For C6H6, the gap is 8.0 eV. AgCNO has a gap of about 4.0 eV. UB2C has no gap: it is a metal. Consider B4C, which has a gap of about 2.09 eV. VC0.5 has no gap: it is a metal. EuC4O4 exhibits a gap of 2.64 eV.